Measured properties

SnSe (Fm-3m, film) by measurement -> unit cell a = 5.99 Å
C4H2N4S4 (C2/c, 291 K) by measurement -> unit cell a = 9.706 Å, b = 4.898 Å, c = 18.008 Å
P2H14C5O2 (C2/c, 120 K) by measurement -> unit cell 9.20 Å³ per atom
Fe2.58Al0.23O4 (Fd-3m) by measurement -> unit cell a = 8.359 Å
Ba5(BO3)3F (Pnma, orthorhombic, Sr5(BO3)3F type, Pnma setting) by measurement -> unit cell a = 7.608 Å, b = 14.83 Å, c = 10.287 Å
Eu3Al12Rh4 (P63/mmc, 293 K) by measurement -> unit cell a = 8.876 Å, c = 9.612 Å, 17.26 Å³ per atom
Mo0.9V0.1P (P-6m2) by measurement -> unit cell a = 3.21 Å, c = 3.18 Å
C6H8ON2S (P21/c, 150 K) by measurement -> unit cell 10.33 Å³ per atom
C7H7CoNO6 (C2/c, 293 K) by measurement -> unit cell 9.58 Å³ per atom
Sc2Se3 (Fddd) by measurement -> unit cell c = 23.004 Å
C15H7Cl2N4O2 (P21/c, 293 K) by measurement -> unit cell b = 10.105 Å
Ti2O3 (R-3c, corundum, 300 K) by measurement -> unit cell c = 13.61 Å
C10H2F4O2S (P-1, 120 K) by measurement -> unit cell b = 7.638 Å
Cr (Pm-3n, film) by measurement -> unit cell a = 4.6 Å
SnTe (Fm-3m) by measurement -> unit cell a = 6.313 Å, 31.45 Å³ per atom
Cu3Sb0.85Sn0.15S4 (I-42m, 300 K) by measurement -> unit cell a = 5.382 Å, c = 10.759 Å
Ti2AlC0.5N0.5 (P63/mmc) by measurement -> unit cell a = 3.025 Å, c = 13.605 Å
Na3Mn2SbO6 (C2/m, 298 K) by measurement -> unit cell 11.72 Å³ per atom
Ti4SiC3 (P63/mmc, film) by measurement -> unit cell c = 22.8 Å
YSmV2O8 (I41/amd) by measurement -> unit cell a = 7.193 Å, c = 6.34 Å
PrIr3B2 (P6/mmm, powder, 300 K) by measurement -> unit cell a = 5.515 Å, c = 3.096 Å
BaTb2Mn2O7 (C2/m) by measurement -> unit cell 12.66 Å³ per atom
In2CuAgSe4 (I-42d) by measurement -> unit cell a = 5.937 Å, c = 11.633 Å
LiNbIn0.0024O3 (R3c) by measurement -> unit cell a = 5.151 Å, c = 13.866 Å
Mo0.96Zr0.04B2 (P6/mmm, doped, AlB2-type hexagonal) by measurement -> unit cell a = 3.055 Å, c = 3.128 Å
GdAl3Pd2 (P6/mmm) by measurement -> unit cell a = 5.392 Å, c = 4.194 Å, 17.60 Å³ per atom
PNCl2 (Pnma, 120 K) by measurement -> unit cell a = 13.857 Å, b = 12.809 Å, c = 6.08 Å, 22.48 Å³ per atom
Ce2O3 (P-3m1, powder, hexagonal A-type) by measurement -> unit cell a = 3.891 Å, c = 6.062 Å
Sr2Pr(FeO3)3 (C2/c, 80 K) by measurement -> unit cell a = 9.499 Å, c = 13.349 Å
C8H8AgN3O3 (P-1, 293 K) by measurement -> unit cell 10.18 Å³ per atom
NaEuH3C2P2O7 (P21/c, 150 K) by measurement -> unit cell 11.99 Å³ per atom
Na3FePCO7 (P21/m) by measurement -> unit cell 11.69 Å³ per atom